For Al0.2Ga0.8Sb, Eg = 0.94 eV. TaFeSb has a 0.53 eV bandgap. Another example is Pb₁₀Ag₃Sb₁₁S₂₈, with a bandgap of around 1.39 eV. Ag₃Sb has no bandgap: it is a metal. Co(SbO₃)₂ has a 1.82 eV bandgap. Rb₇Sb₃Cl₁₆ is a wide-gap material with a bandgap of approximately 3.27 eV. RuSb is a metal, with no bandgap. The bandgap of ScNiSb is around 0.38 eV. The bandgap of LaRhSb is 0 eV, as it is metallic. PtSbS is a metal, with no bandgap.